Measurements on MoB2 (R-3m) yield a Vickers hardness of 22 GPa.
Measurements on GaN (P63mc, 295 K) yield a Vickers hardness of 12 GPa.
By experiment, one obtains for PbGa2S4 (Fddd, polycrystal) a Vickers hardness of 2.6 GPa.
Measurements on NdBRh3 (Pm-3m, polycrystal, load 0.98 N) yield a Vickers hardness of 4.9 GPa.
By experiment, one obtains for Cr7C3 (Pnma, polycrystal, load 9.81 N) a Vickers hardness of 20 GPa.
By experiment, one obtains for Pt0.678Rh0.322 (Fm-3m) a Vickers hardness of 0.88 GPa.